Cu1.93Zn0.98Si1.03Se4 and Sr2ScO3CuSe have band gaps of 2.22 and 2.95 eV, respectively.